Cu2MgSn3S8
Band gap: 1.65 eV

NiGa2S4
Band gap: 1.5 eV